C46H54Si2 (P-1, 123 K) | measured | unit cell a = 8.032 Å, b = 8.431 Å, c = 16.362 Å
DyFe4Ge2 (P42/mnm, polycrystal, 295 K) | measured | unit cell a = 7.303 Å, c = 3.866 Å
Y3MnAu5 (R-3, 293 K) | measured | unit cell a = 8.49 Å, c = 18.144 Å, 20.97 Å³ per atom
Co1.8Al1.2O4 (Fd-3m) | measured | unit cell a = 8.097 Å
YbPdIn4 (Cmcm) | measured | unit cell a = 4.458 Å
SBr (Aea2) | measured | unit cell a = 13.49 Å, b = 6.788 Å, c = 5.245 Å, 30.02 Å³ per atom
Ag3In (P63/mmc) | measured | unit cell a = 2.948 Å, c = 4.794 Å
C5H6O2N2 (Ibam, 123 K) | measured | unit cell a = 13.179 Å, b = 13.201 Å, c = 6.215 Å, 9.01 Å³ per atom
TbZnSi (P6/mmm) | measured | unit cell c = 3.962 Å
Ag2WO4 (Fd-3m, powder) | measured | unit cell a = 9.35 Å
C7H7Cl2NO2S (P-1, 299 K) | measured | unit cell 11.86 Å³ per atom
SrCd4Pt2 (P42/mnm, 293 K) | measured | unit cell a = 8.235 Å, c = 4.482 Å, 21.71 Å³ per atom
CrC6O6 (Pnma, 11 K) | measured | unit cell a = 11.474 Å, b = 10.894 Å, c = 6.189 Å, 14.88 Å³ per atom
Mg0.975Al1.45Fe0.575O4 (Fd-3m, 296 K) | measured | unit cell a = 8.176 Å
Al0.91Sc0.09N (P63mc, film) | measured | unit cell c = 4.983 Å
MnBiSe2I (C2/m) | measured | unit cell a = 13.428 Å, b = 4.112 Å, c = 10.13 Å
NiAsRh (P4/nmm) | measured | unit cell a = 3.565 Å, c = 6.161 Å, 13.05 Å³ per atom
Mn2.97Fe0.30Ge (P63/mmc) | measured | unit cell a = 5.313 Å, c = 4.302 Å
Sr2TiO3F2 (P4/nmm, powder) | measured | unit cell a = 3.804 Å, c = 15.51 Å
AgC2O4N7H2 (P212121, 173 K) | measured | unit cell a = 5.579 Å, b = 8.531 Å, c = 15.405 Å, 11.46 Å³ per atom
Li4GeO4 (Cmcm, polycrystal) | measured | unit cell a = 7.772 Å
BaTiO2.82H0.1 (Pm-3m, doped, perovskite) | measured | unit cell a = 4.005 Å
MnFe2Si (Fm-3m, polycrystal, 295 K) | measured | unit cell a = 5.685 Å
BaNd2Mo4O16 (C2/c) | measured | unit cell 14.38 Å³ per atom
Ba2Zn(BO3)2 (Pca21) | measured | unit cell b = 8.72 Å
C3H4ONS (P21/c, 298 K) | measured | unit cell 10.59 Å³ per atom
LaU2V3O15 (P212121, 296 K) | measured | unit cell a = 6.947 Å, b = 7.093 Å, c = 25.746 Å, 15.10 Å³ per atom
Rb2SnHgTe4 (I-42m, 100 K) | measured | unit cell a = 8.766 Å, c = 7.353 Å, 35.31 Å³ per atom
Fe2O3 (R-3c, alpha-Fe2O3 hematite (corundum type)) | measured | unit cell a = 5.038 Å, c = 13.77 Å
BaTi0.9Sc0.1O2.97 (P63/mmc, 6-layer polytype, 295 K) | measured | unit cell a = 5.752 Å, c = 14.068 Å
Ce0.9Zr0.1O2 (Fm-3m) | measured | unit cell a = 5.392 Å
MnC6O6N2H6 (P-1, 293 K) | measured | unit cell 10.04 Å³ per atom